Measured properties

formula, source, bulk modulus [GPa]
"SrTe (Fm-3m, powder)", experimental, 40
"CaN2 (I4/mmm, powder, 298 K)", experimental, 89
CrN (Pnma), experimental, 243
"FeP (Pnma, MnP-type orthorhombic)", experimental, 205
"Co3Mo3C0.62N0.38 (Fd-3m, powder, cubic eta-carbide structure, 300 K)", experimental, 353
"TaN (P-6m2, powder)", experimental, 369
"NbN (Fm-3m, on a polycrystal)", experimental, 319
TaSi2 (P6222), experimental, 192
"NiSO4(H2O) (C2/c, monoclinic kieserite type (alpha))", experimental, 60
UPt3 (P63/mmc), experimental, 208
"Fe4O5 (Cmcm, high-pressure Fe4O5)", experimental, 186
"MgAl2O4 (Fd-3m, powder, cubic spinel, 300 K)", experimental, 191